Cu6Ge6O18
Band-gap energy: 3.47 eV

copper scandium oxide (CuScO2)
Band-gap energy: 3.5 eV

Rb1.54Cu0.77Ti7.23O16
Band-gap energy: 2.35 eV

Cu6PS5Cl
Band-gap energy: 2.22 eV

Cu2MgSn3S8
Band-gap energy: 1.65 eV

copper ditelluride (CuTe2)
Band-gap energy: 0 eV